Table 6. Forbidden gap of some solids
Material	E_g (eV)
W₂C	0
LiLaMgWO₆	3.7
MoWC₂	0
Ba1.25Sr0.75ZnWO6	3.34
Li₄WO₅	4.0
OsW	0
MgWO₄	4.06
Sr₂MgWO₆	3.6
Zn₃WN₄	4.0
Pb₂WO₅ (C2/m)	3.9